Experimental results

composition & method & unit cell \\
\hline
La2Ni7 (P63/mmc, hexagonal Ce2Ni7 type, 300 K) & experiment & a = 5.062 Å, c = 24.691 Å \\
Li2Mn2NiO6 (Cmce) & experiment & a = 8.605 Å, b = 4.951 Å, c = 10.06 Å, 9.74 Å³ per atom \\
AsH5CNO2 (C2/c, 100 K) & experiment & 9.85 Å³ per atom \\
NbCoSn (F-43m, ceramic, half-Heusler) & experiment & a = 5.95 Å \\
CaSm2(SF2)2 (I4/mmm) & experiment & a = 3.916 Å, c = 19.253 Å \\
Pt (Fm-3m, nanostructure) & experiment & a = 3.91 Å \\
CsGdHgSe3 (Cmcm, 153 K) & experiment & a = 4.276 Å, b = 15.877 Å, c = 11.114 Å, 31.44 Å³ per atom \\
CuBC4N4 (P-43m) & experiment & a = 5.431 Å \\
Si2Cl2O3 (R-3, 291 K) & experiment & a = 12.353 Å, c = 12.931 Å, 20.34 Å³ per atom \\
C9H11ClFNPd (P-1, 110 K) & experiment & 10.17 Å³ per atom \\
Sr(BeN)2 (I4/mcm) & experiment & a = 5.621 Å, c = 7.551 Å \\
Bi3Se2 (P-3m1, powder) & experiment & a = 4.256 Å, c = 58.72 Å \\
LiCr0.62Mn1.38O4 (Fd-3m) & experiment & a = 8.194 Å \\
MnInGaTe4 (I-42m) & experiment & a = 6.103 Å, c = 12.177 Å \\
TlTbP2Se6 (P21, powder, 293 K) & experiment & a = 6.751 Å \\
Cu3Sb0.96Al0.04Se4 (I-42m, 97.6% dense) & experiment & a = 5.652 Å, c = 11.249 Å \\